| Material | $E_g$ (eV) |
|---|---|
| iridium disulphide | 0.9 |
| yttrium iridate | 0.4 |
| UIr | 0 |
| sodium iridate | 0.42 |
| Ir₄Si₁₀Y₅ | 0 |
| Ge₁₀Ir₄Y₅ | 0 |
| IrW₃ | 0 |
| Sn₄Ir | 0 |
| K₂Cd(SeO₃)₂ | 4.77 |
| KBa₂SnS₄Cl | 2.3 |